CdAlInS₄ is a wide-gap material whose band gap is 3.2 eV.

La0.92Bi1.08S3 is a semiconductor with a band gap of 0.98 eV.

Consider Na₂BaSnS₄, which has a band gap of around 3.27 eV.

Tb₄GaSbS₉ has a band gap of about 2.44 eV.